## UCuP2 (I4/mmm)
Experimental results
saturation moment per atom: 0.245 μB

## CoPd (Fm-3m)
Experimental results
saturation moment per atom: 1.165 μB

## Co2MnSi (Fm-3m, Heusler L2_1)
Experimental results
saturation moment per atom: 1.25 μB

## SmMn2Ge0.4Si1.6 (I4/mmm, 1.5 K)
Experimental results
saturation moment per atom: 0.318 μB

## EuB6 (Pm-3m, cubic hexaboride)
Experimental results
saturation moment per atom: 1 μB

## MnAlCu2 (Fm-3m)
Experimental results
saturation moment per atom: 0.95 μB

## BiCu3Cr4O12 (C2/m, powder, A-site ordered quadruple perovskite, low-temperature charge-disproportionated phase)
Experimental results
saturation moment per atom: 0.2825 μB

## La2MnCoO6 (P21/c, powder, 5 K)
Experimental results
saturation moment per atom: 0.568 μB

## Ga2.80Ge0.20Fe (P42/mnm)
Experimental results
saturation moment per atom: 0.03325 μB

## MnB (Cmcm, 10 K)
Experimental results
saturation moment per atom: 0.77 μB

## MnAlCoNi (Pm-3m, 5 K)
Experimental results
saturation moment per atom: 1.175 μB

## Ca2FeMoO6 (P21/c, ceramic, B-site ordered monoclinic double perovskite, 5 K)
Experimental results
saturation moment per atom: 0.36 μB